URhSi
Forbidden gap: 0 eV

Ca3Rh4Sn13
Forbidden gap: 0 eV